BN (P63/mmc, hexagonal layered, AA' stacking) was studied experimentally, and its bulk modulus equals 25.6 GPa.
V15Ti (Im-3m) was studied experimentally, and its bulk modulus equals 163 GPa.
ZnO (P63mc, wurtzite (B4)) was studied experimentally, and its bulk modulus equals 144 GPa.
As measured, V (Im-3m, 298 K) is found to have a bulk modulus of 157 GPa.
As measured, LiAlSi2O6 (C2/c, low-pressure clinopyroxene C2/c) is found to have a bulk modulus of 138.3 GPa.
As measured, V (Im-3m, polycrystal, 295 K) is found to have a bulk modulus of 151 GPa.
As measured, Ga2Se3 (Cc, powder) is found to have a bulk modulus of 51 GPa.
As measured, Mo (Im-3m, body-centred cubic) is found to have a bulk modulus of 272 GPa.
ScVO4 (I41/amd, powder, zircon, 300 K) was studied experimentally, and its bulk modulus equals 178 GPa.
V15Fe (Im-3m) was studied experimentally, and its bulk modulus equals 172 GPa.
DyMn2 (Fd-3m, powder) was studied experimentally, and its bulk modulus equals 63 GPa.
As measured, MnS (Fm-3m, powder) is found to have a bulk modulus of 74 GPa.
V0.9375Co0.0625 (Im-3m) was studied experimentally, and its bulk modulus equals 173 GPa.
As measured, SnS (Pnma, powder) is found to have a bulk modulus of 36.6 GPa.
NaAlSi2O6 (C2/c) was studied experimentally, and its bulk modulus equals 135.5 GPa.
UB12 (Fm-3m) was studied experimentally, and its bulk modulus equals 249 GPa.
As measured, Ca0.97Ti0.52Si1.5O5 (C2/c) is found to have a bulk modulus of 151.9 GPa.
As measured, Cu12Sb4S13 (I-43m, cubic tetrahedrite, low-pressure region) is found to have a bulk modulus of 56.4 GPa.
SiO2 (C2/c, polycrystal) was studied experimentally, and its bulk modulus equals 94 GPa.
Sm2O3 (C2/m, polycrystal) was studied experimentally, and its bulk modulus equals 125 GPa.
KCl (Fm-3m, 295 K) was studied experimentally, and its bulk modulus equals 18.1 GPa.
EuPd3S4 (Pm-3, powder, cubic, charge-ordered NaPt3O4-derived, 300 K) was studied experimentally, and its bulk modulus equals 109.7 GPa.
FeSi (P213, B20) was studied experimentally, and its bulk modulus equals 173 GPa.
As measured, AuZn (Pm-3m) is found to have a bulk modulus of 138.4 GPa.
As measured, Eu2O3 (C2/m, give or take 9, by x-ray diffraction under pressure) is found to have a bulk modulus of 159 GPa.
Fe (Im-3m, body-centered cubic) was studied experimentally, and its bulk modulus equals 166.4 GPa.
As measured, LuFe2O4 (C2/m, powder, 298 K) is found to have a bulk modulus of 132 GPa.
AlN (P63mc, polycrystal) was studied experimentally, and its bulk modulus equals 200 GPa.